Reported measurements

Experiment gives C9H6O7Y (P-1, 293 K) a unit cell of 10.93 Å³ per atom. Experiment gives Cs2PtCl6 (Fm-3m, powder, 299 K) a unit cell of a = 10.215 Å. Experiment gives Al1.79Ga0.21O3 (R-3c) a unit cell of a = 4.788 Å, c = 13.051 Å. Experiments find that TbGe2Ru2 (I4/mmm) has a unit cell of a = 4.222 Å, c = 9.847 Å, 17.55 Å³ per atom.